The accepted value for the bandgap of Ga0.85In0.15Se is about 1.89 eV.

The valence and conduction bands of Zn₃In₂S₆ are separated by 2.81 eV.

InTe is a narrow-gap material. Its bandgap is 0.22 eV.

How wide is the bandgap in In₃GaAs₄? It's around 0.57 eV.